Table 1. Bandgap of some solids
Material	Eg (eV)
manganese monotelluride	1.3
Mn₂Au	0
Mn₄Si₇	0.6
Mn0.47Zn0.53SiN2	3.8